In the laboratory, Cs2S5 (P212121) shows a melting point of 484 K.
In the laboratory, YC2 (Fm-3m, polycrystal) shows a melting point of 2688 K.
In the laboratory, TiNi3 (P63/mmc) shows a melting point of 1653 K.
According to lab measurements, Ar (Fm-3m) has a melting point of 83.81 K.
According to lab measurements, SiS2 (Ibam) has a melting point of 1363 K.
In the laboratory, SrY2O4 (Pnma, polycrystal) shows a melting point of 2413 K.
According to lab measurements, NbSi2 (P6422) has a melting point of 2208 K.
According to lab measurements, GeTe (Fm-3m) has a melting point of 997 K.
According to lab measurements, ZrB2 (P6/mmm) has a melting point of 3518 K.
In the laboratory, C5H8O3S2 (P21/c) shows a melting point of 330 K.
In the laboratory, Cr (Im-3m) shows a melting point of 2180 K.
According to lab measurements, C10H7F2N3O (P-1, powder) has a melting point of 377 K.
According to lab measurements, YNi5 (P6/mmm, polycrystal) has a melting point of 1703 K.
According to lab measurements, SiI4 (Pa-3) has a melting point of 393.6 K.
In the laboratory, InSb (F-43m) shows a melting point of 803 K.
In the laboratory, OsB2 (Pmmn, roughly) shows a melting point of 2140 K.